With a gap of about 3.64 eV, BaNbO(IO3)5 is a wide-gap material. For Cu2BaGeS4, $E_g$ = 2.49 eV. Cu2BaSnS4 is a semiconductor with a gap of around 1.95 eV. Ba2InSbSe5 is a semiconductor. Its gap is 1.92 eV. For barium titanium selenide (BaTiSe3), $E_g$ = 0.2 eV. Another example is Ba2ThS6, with a gap of 2.46 eV.